Reported measurements

Experiment gives C49H26 (P1, 120 K) a unit cell of 10.42 Å³ per atom.

Experiment gives Tb6Mg(SiSe7)2 (P63, 297 K) a unit cell of a = 10.301 Å, c = 5.937 Å.

Experiment gives RbP5Pb2O15 (Pc, 296 K) a unit cell of 14.37 Å³ per atom.

Experiment gives LiScO2 (I41/amd, powder) a unit cell of a = 4.182 Å, c = 9.318 Å.

Experiments find that ThMn2Si2 (I4/mmm) has a unit cell of a = 4.021 Å, c = 10.493 Å.

Experiment gives C6H2ON2Br2 (P212121, 200 K) a unit cell of a = 4.098 Å, b = 6.553 Å, c = 26.857 Å, 13.87 Å³ per atom.

Experiments find that CuAgH12C3S3N7 (C2/m, 298 K) has a unit cell of 12.01 Å³ per atom.

Experiments find that K3LaTe2O9 (P63/mmc, 153 K) has a unit cell of a = 6.059 Å, c = 15.024 Å, 15.92 Å³ per atom.

Experiment gives Eu3BeO5 (P21/c) a unit cell of 12.28 Å³ per atom.

Experiment gives Nb7B6C3 (Cmmm) a unit cell of a = 3.134 Å, b = 33.161 Å, c = 3.243 Å, 10.53 Å³ per atom.

Experiments find that GdAl2Si2 (P-3m1) has a unit cell of a = 4.194 Å, c = 6.651 Å, 20.26 Å³ per atom.

Experiment gives Cu2MnSnS4 (I-42m, powder, 295 K) a unit cell of a = 5.52 Å, c = 10.812 Å.

Experiment gives OsB2 (Pmmn, powder) a unit cell of b = 4.684 Å.

Experiment gives TmMgGaO4 (R-3m, powder, YbFe2O4-type, Mg/Ga randomly mixed, hexagonal setting, 300 K) a unit cell of a = 3.42 Å, c = 25.123 Å.

Experiments find that Y0.4Sc0.6PO4 (I41/amd, 295 K) has a unit cell of a = 6.714 Å, c = 5.886 Å.

Experiments find that NaCoF3 (Pnma, powder) has a unit cell of c = 5.424 Å.